| Crystal | Band gap (eV) |
|---|---|
| Cd₂P₃Cl | 1.87 |
| CrOCl | 2.8 |
| Cs₂UCl₆ | 3.17 |
| Cs2WO1.3Cl4.7 | 1.35 |